It takes 4.42 eV to lift an electron across the band gap of Zn4B6O12Se. Na0.2K0.8AsSe2 is characterized by a band gap of approximately 2.07 eV.